How wide is the band gap in KSmGeSe4? It's 2.2 eV. Ge12Pt4Th has no band gap: it is a metal. Sr1.3Pb0.7GeSe4 is known to have a band gap of 1.65 eV. The valence and conduction bands of Ag2SrGeS4 are separated by about 1.73 eV. Cs2HgGe3S8 has a band gap of around 3.27 eV. What is the band gap of Lu(FeGe)2? It has none, as it is a metal.